ScCuCa0.01O2 has a bandgap of around 3.91 eV. LiIn2CuSe4 exhibits a bandgap of 1.5 eV.